Experimental results

ThNCl (P4/nmm) was studied experimentally, and its unit cell equals a = 4.09 Å, c = 6.9 Å.

ZrSiSe (P4/nmm) was studied experimentally, and its unit cell equals a = 3.62 Å, c = 8.36 Å, 18.3 Å³ per atom.

As measured, CuGaTe2 (I-42d) is found to have a unit cell of a = 5.99 Å, c = 11.91 Å.

NdTe (Fm-3m) was studied experimentally, and its unit cell equals a = 6.28 Å, 31.0 Å³ per atom.

As measured, NaCo2H3S2O8 (P-1, 293 K) is found to have a unit cell of 11.3 Å³ per atom.

CaTe (Fm-3m) was studied experimentally, and its unit cell equals a = 6.34 Å, 31.9 Å³ per atom.

As measured, InH11S2O13 (P21/c) is found to have a unit cell of 9.5 Å³ per atom.

As measured, LaTeCl (P4/nmm) is found to have a unit cell of a = 4.52 Å, c = 8.27 Å.

As measured, LiMn2O4 (Fd-3m, powder, 298 K) is found to have a unit cell of a = 8.24 Å.

As measured, TmAgTe2 (P-421m, powder, low-temperature tetragonal) is found to have a unit cell of a = 7.09 Å, c = 4.53 Å.

As measured, CaCuGe2O6 (P21/c, 150 K) is found to have a unit cell of 11.7 Å³ per atom.

Li0.9Zn0.1Ge1.9Ga0.1N3 (Cmc21) was studied experimentally, and its unit cell equals a = 9.55 Å, b = 5.52 Å, c = 5.06 Å.